NbNi₂Al has a forbidden gap of 0 eV. It is a metal.

How wide is the forbidden gap in YAl₃(BO₃)₄? It's 7.5 eV.

It takes 2.45 eV to lift an electron across the forbidden gap of AlP.

MgAl is a metal (E_g = 0 eV).

For Be₃Al₂Si₆O₁₈, E_g = 8.9 eV.

SrAl₁₂O₁₉ is known to have a forbidden gap of about 7.6 eV.

The valence and conduction bands of GdAlO₃ are separated by 7.08 eV.

Y₃Al₅O₁₂ has a 6.5 eV forbidden gap.

Cu₉Al₄ is metallic, so its forbidden gap is 0 eV.

Al₂S₃ is a wide-gap material with a forbidden gap of about 4.1 eV.